The valence and conduction bands of Mg2Ge0.2Si0.8 are separated by approximately 0.79 eV. SrAlGe is a metal (Eg = 0 eV). What is the band gap of Ce₂Ge₅Rh₃? It has none, as it is a metal. Tl₂HgGeSe₄ is characterized by a band gap of 1.28 eV. Take the band gap of Cs₄GeP₄S₁₂ to be approximately 3.1 eV. Cadmium germanium arsenide (CdGeAs₂) exhibits a band gap of around 0.53 eV.